The accepted value for the band gap of Cu₆PS₅Br is 2.2 eV.

LuCu₂Si₂ has a band gap of 0 eV. It is a metal.

The band gap is 2.22 eV in Ba₂ZnCu₂(SeO)₂, against 2.0 eV in CuSe₃Br.